Reported measurements

Q: What magnon speed has been measured for CaFe2O4 (Pnma, at 5 K, by inelastic neutron scattering, on a single crystal)?
A: 11.85 km/s.

Q: What magnon speed has been measured for Mn3Ge (P63/mmc, in the basal plane, at 5 K, by inelastic neutron scattering, on co-aligned single crystals)?
A: 25.83 km/s.

Q: What magnon speed has been measured for NiO (Fm-3m, roughly, at 78 K, by inelastic neutron scattering, on a crystal with four domains)?
A: 37.98 km/s.